[experimental] Ba(AsPd)2 (P4/mmm): Calorimetric Debye temperature of the I4/mmm (ThCr2Si2-type) polymorph of BaPd2As2, the alternative to the P4/mmm form; the value itself, not a difference: value = 137 K
[experimental] MnBiO3 (C2/c, polycrystal): Curie temperature of the ferromagnetic order in polycrystalline BiMnO3, measured on heating (99.05 K on cooling): value = 100.26 K
[experimental] Ba3Cr2O8 (R-3m, powder): Antiferromagnetic exchange constant within the Cr5+ dimers (J/kB, positive = antiferromagnetic) of unsubstituted Ba3Cr2O8, the x = 0 reference of the Ba3-xSrxCr2O8 series, in which Sr first lowers it (18 K at x about 0.75): value = 25 K
[experimental] MgCr2O4 (Fd-3m, powder): Antiferromagnetic Néel temperature of Mg1.04Cr1.96O4, in which excess Mg sits on 2% of the Cr sites (Mg-on-Cr antisites, compensated by Cr4+); down from 12.8 K in stoichiometric MgCr2O4: value = 12.4 K
[experimental] VSe2 (P-3m1, film, 1 layer): Upper limit on any magnetic ordering temperature of monolayer 1T-VSe2: no long-range order was found down to this temperature in fields up to 7 T, only signs of frustrated short-range antiferromagnetic correlations: value = 2 K
[experimental] Ni (Fm-3m, polycrystal): Ferromagnetic Curie temperature of disordered fcc Ni with 41.3 at.% of the Ni replaced by Pt: value = 161 K
[experimental] MnS2 (Pa-3): Neel temperature of MnS2, below which the high-spin (S = 5/2) Mn2+ moments order as a type-III fcc antiferromagnet with propagation vector (1, 1/2, 0): value = 48.2 K
[experimental] La2CoMnO6 (P21/c, film, 15 nm): Ferromagnetic Curie temperature of a 15 nm thick Co-deficient (La2Co0.8Mn1.2O6) film on SrTiO3(001), about the same as the 223 K of a 66 nm film: value = 225 K
[experimental] CsO2 (I4/mmm, powder): Temperature at which the O2 dumbbells order along c (disordered cubic Fm-3m to tetragonal I4/mmm) on cooling oxygen-deficient CsO1.87, with 6.5% of the oxygen removed; stoichiometric CsO2 is already tetragonal at 300 K: value = 243 K
[experimental] LiNbO3 (R3c): Ferroelectric Curie temperature of congruent LiNbO3 with no Ta (x = 0 of the LiNb1-xTaxO3 series): value = 1415 K
[experimental] MnSi (P213): Helimagnetic ordering temperature of Si-rich MnSi grown from a Mn(1+x)Si feed with nominal x = -0.01, where Si-on-Mn antisites (inferred) and Mn vacancies (above 2e-3, by positrons) dominate; the near-stoichiometric x = 0.01 crystal orders at 28.9 K: value = 29.2 K
[experimental] CuGeO3 (Pmma): Approximate Néel temperature of the antiferromagnetic order induced in CuGeO3 by replacing 1.2% of the Cu (not Ge) with Zn: value = 2.3 K
[experimental] NbB2 (P6/mmm, polycrystal): Superconducting transition temperature (resistive onset) of splat-quenched NbB2 with 75% of the Nb replaced by Mo: value = 10.45 K
[experimental] NbSe2 (P63/mmc): Superconducting transition temperature of 2H-NbSe2 with 10% of the Nb replaced by Ta (down from 7.01 K in the undoped crystal): value = 6.21 K
[experimental] VTe2 (P-3m1, film, 1 layer): Charge-density-wave ordering temperature of monolayer 1T-VTe2: a 4x4 superstructure appears on cooling below this temperature: value = 186 K
[experimental] MnCo2Ge (Fm-3m, polycrystal): Ferromagnetic Curie temperature with 37.5% of the Co replaced by Fe, Co1.25Fe0.75MnGe (down from 905 K without Fe): value = 714 K